Table 9. Gap of some solids
Material	E_g (eV)
AlH3	3.72
C5H6ClN3O2	2.87
MoH2Te2O8	3.39
CsH3(SeO3)2	4.77